Band gap
- K₂FeGe₃Se₈: 1.95 eV
- KF: 10.8 eV
- KH₂PO₄: 7.0 eV
- K₆CdTe₄: 2.51 eV
- KLaTiO₄: 4.09 eV
- K₄GeP₄S₁₂: 3.0 eV